Ce₂Te₃
Band gap: 1.2 eV

CeIn₃
Band gap: 0 eV

CeRuSi₃
Band gap: 0 eV

TlHgCl₃
Band gap: 2.74 eV

Hg₃Te₂Cl₂
Band gap: 2.63 eV

CuTeCl
Band gap: 1.4 eV